CsSnCl1.5Br1.5 is characterized by a forbidden gap of 2.26 eV.

SrNiSn₃ is a metal (E_g = 0 eV).

Consider SrSnO₃, which has a forbidden gap of 4.16 eV.

Going from SnTe to Ge0.946Sn0.054, the forbidden gap rises from 0.18 eV to 0.61 eV.

Another example is ZnSnP₂ (chalcopyrite), with a forbidden gap of 1.66 eV.